Experimental results

In2O3 (Ia-3, powder, cubic bixbyite, 300 K): Tg mode at 365 cm-1, linear term at zero pressure | lab-measured | value 4.3 cm-1/GPa
HfSiO4 (I41/amd, powder, 295 K): Pressure derivative dν/dP of the hafnon Eg external Raman mode at 351.3 cm-1, linear fit below 20.6 GPa at room temperature; positive means the mode stiffens on compression (no pressure medium, so not strictly hydrostatic) | lab-measured | value 2.7 cm-1/GPa
Sb2Te3 (R-3m): Pressure coefficient dω/dP of the lower A1g Raman mode at 4.0 GPa hydrostatic pressure (85.0 cm-1 there), linear fit in the rhombohedral phase above the 3.5 GPa slope change, room temperature; positive means the mode stiffens | lab-measured | value 3.1 cm-1/GPa
CaZnF4 (I41/a, scheelite): Bg 276 cm-1, slope over 0-1.5 GPa | lab-measured | value 6.67 cm-1/GPa
In2Se3 (R3m, powder, 295 K): Linear hydrostatic pressure coefficient dω/dP (positive = stiffens) of the A1 Raman mode at 182.3 cm-1 in R3m α-In2Se3, up to about 0.9 GPa at room temperature | lab-measured | value 6.36 cm-1/GPa
La2Zr2O7 (Fd-3m, powder): Pressure slope of the weak Raman mode at 311.8 cm-1 (assigned F2g) below about 5 GPa at room temperature; positive means the frequency rises with pressure; uncertainty 0.09 | lab-measured | value 3 cm-1/GPa
C2H6O6 (P21/c, powder): Pressure slope dν/dP of the higher infrared water O-H stretching mode at 3540 cm-1 in α-oxalic acid dihydrate, from ambient pressure to 2 GPa (phase I); negative means softening under compression | lab-measured | value -52.1 cm-1/GPa
C10H8 (P21/c, 295 K): Pressure coefficient dν/dP of the intramolecular Raman mode at 934.5 cm-1 (ambient); positive = stiffens under hydrostatic pressure | lab-measured | value 1.1 cm-1/GPa
WS2 (P63/mmc, nanostructure, 300 K): Linear pressure coefficient up to 20 GPa of the out-of-plane Raman A1g mode (420.7 cm-1 at ambient pressure), measured on multiwall WS2 nanotubes rather than a flat crystal and without a pressure medium; positive means the mode hardens with pressure; uncertainty 0.04 cm-1/GPa | lab-measured | value 2.79 cm-1/GPa
SiC (F-43m, 3-layer polytype): Rise of the zone-centre TO phonon frequency of bulk 3C-SiC per GPa of hydrostatic pressure, evaluated at zero pressure (positive = stiffens on compression; 797.7 cm-1 at ambient pressure) | lab-measured | value 3.88 cm-1/GPa
LaTiO3.41 (P21/c, monoclinic layered perovskite-related, five-octahedra-wide slabs, 300 K): linear pressure coefficient of the 800 cm-1 E||b phonon, up to 15 GPa | lab-measured | value 3.2 cm-1/GPa
In2S3 (I41/amd, tetragonal defect spinel): A1g(9), linear coefficient at zero pressure | lab-measured | value 9.1 cm-1/GPa
Bi2Se3 (R-3m): Hydrostatic pressure coefficient of the highest Raman mode, A1g(2), at 5.0 GPa (188.3 cm-1 there), still in the rhombohedral phase, room temperature; positive means the mode stiffens under compression | lab-measured | value 2.65 cm-1/GPa
ZnGa2Se4 (I-4, defect chalcopyrite, 300 K): E3(TO), linear coefficient at zero pressure | lab-measured | value 5.43 cm-1/GPa
Cd(GaS2)2 (I-4, 295 K): Zero-pressure slope with hydrostatic pressure of the B(TO) Raman mode at 164 cm-1, linear term of a quadratic fit; negative means softening on compression | lab-measured | value -0.3 cm-1/GPa
GdMnO3 (Pnma, powder, orthorhombic perovskite): Ag(4) out-of-phase MnO6 [101] rotation | lab-measured | value 2.47 cm-1/GPa
Al2O3 (R-3c, corundum): A1g mode at 417 cm-1, hydrostatic pressure | lab-measured | value 1.97 cm-1/GPa
C10H8 (P21/c, 295 K): Pressure coefficient dν/dP of the intramolecular Raman mode at 1165.0 cm-1 (ambient); positive = stiffens under hydrostatic pressure | lab-measured | value 3.9 cm-1/GPa
HoMnO3 (P63cm, powder, hexagonal, 298 K): E1 mode near 313 cm-1 | lab-measured | value 3.2 cm-1/GPa
Co(HO)2 (P-3m1, powder): Pressure slope of the Raman frequency of the A1g symmetric O-H stretching mode of beta-Co(OH)2, from a linear fit to spectra measured up to about 10 GPa (compression in a diamond anvil cell with no pressure medium, not biaxial strain); negative means the mode softens under compression; stated uncertainty 2.44 cm-1/GPa | lab-measured | value -5.99 cm-1/GPa
CdCr2O4 (Fd-3m, 295 K): pressure coefficient of the highest infrared-active TO phonon | lab-measured | value 5.41 cm-1/GPa
Sb2Te3 (R-3m, nanostructure): Zero-pressure slope dω/dP of the lower A1g Raman mode (70.58 cm-1), the linear term of a quadratic fit over the rhombohedral phase up to about 10 GPa; positive means the mode stiffens under pressure | lab-measured | value 4.42 cm-1/GPa
Cd(GaS2)2 (I-4, 295 K): Zero-pressure slope with hydrostatic pressure of the E(TO) Raman mode at 239.9 cm-1, linear term of a quadratic fit; positive means stiffening on compression | lab-measured | value 6.9 cm-1/GPa
InN (P63mc, film, 295 K): Linear hydrostatic pressure coefficient of the E2(high) phonon frequency of wurtzite InN, 489 cm-1 at zero pressure (positive: stiffens on compression) | lab-measured | value 5.1 cm-1/GPa